Laboratory data

By experiment, one obtains for CeMnGe (P4/nmm, give or take 0.1, at 2 K, by neutron diffraction, on a powder, for Ce) an ordered moment of 2.2 μB.

Measurements on La2CuIrO6 (P-1, powder, triclinic double perovskite, for Ir, 1.6 K) yield an ordered moment of 0.45 μB.

Measurements on NdCoSi (P4/nmm, for Nd, 2 K) yield an ordered moment of 2.08 μB.

By experiment, one obtains for BaNiF4 (Cmc21, powder, for Ni, 4.2 K) an ordered moment of 1.96 μB.

By experiment, one obtains for NdMnO3 (Pnma, powder, for Mn, 1.5 K) an ordered moment of 3.22 μB.

Measurements on HoCoO3 (Pnma, at 1.5 K, by neutron diffraction, on a polycrystal, for Ho) yield an ordered moment of 6.48 μB.

By experiment, one obtains for V5S8 (C2/m, for V) an ordered moment of 1.5 μB.

By experiment, one obtains for Nd2NaRuO6 (P21/c, at 4 K, by neutron diffraction, on a powder, for Ru) an ordered moment of 1.62 μB.

By experiment, one obtains for DyMn2Ge2 (I4/mmm, for Mn) an ordered moment of 2.3 μB.

Measurements on TbZrSb (I4/mmm, powder, for Tb, 2 K) yield an ordered moment of 5.6 μB.

By experiment, one obtains for CrSe (P63/mmc, powder, for Cr, in the basal plane) an ordered moment of 2.9 μB.

By experiment, one obtains for Ba2YOsO6 (Fm-3m, at 3.5 K, by neutron diffraction, on a powder, for Os) an ordered moment of 1.65 μB.

Measurements on BaV2Ni2O8 (R-3, at 8 K, by neutron diffraction, on a powder, for Ni) yield an ordered moment of 1.55 μB.

Measurements on Mn3O4 (I41/amd, give or take 0.1, for Mn²⁺ on the tetrahedral site, the largest, at 10 K, by neutron diffraction, on a powder of the natural mineral, for Mn) yield an ordered moment of 4.2 μB.

Measurements on HoMn2Ge2 (I4/mmm, polycrystal, for Mn, 1.3 K) yield an ordered moment of 2.38 μB.

Measurements on ErMn2Ge2 (I4/mmm, polycrystal, for Er, 1.8 K) yield an ordered moment of 6.81 μB.

By experiment, one obtains for MnAlGe (P4/nmm, powder, for Mn) an ordered moment of 1.4 μB.

By experiment, one obtains for ScMn6Ge6 (P6/mmm, powder, for Mn, 300 K) an ordered moment of 1.94 μB.

Measurements on LiMnPO4 (Pnma, for Mn) yield an ordered moment of 4.29 μB.

Measurements on Co2Si2Yb (I4/mmm, at 0.43 K, by neutron diffraction, on a powder, for Yb) yield an ordered moment of 1.42 μB.

Measurements on TmMnO3 (Pnma, powder, orthorhombic perovskite, for Tm, 2 K) yield an ordered moment of 1.22 μB.

By experiment, one obtains for CoV2O4 (Fd-3m, powder, cubic spinel, for Co, 5 K) an ordered moment of 2.89 μB.

Measurements on Na4FeO4 (P-1, give or take 0.12, at 2 K, by neutron diffraction, on a powder, for Fe) yield an ordered moment of 3.36 μB.

Measurements on TbTiSi (P4/nmm, give or take 0.3, at 2 K, by neutron diffraction, on a powder, for Tb) yield an ordered moment of 8.5 μB.